Yb₂AlSi₂ is a metal (Eg = 0 eV). For Tb₂Al₃Si₂, the forbidden gap is zero.